The band gap of palladium diantimonide (PdSb2) is 0 eV, as it is metallic. Rb2PdC2's band gap is 2.77 eV. Ta3Pd3Te14 is a metal (E_g = 0 eV). UPdSb is a metallic conductor, and has no band gap.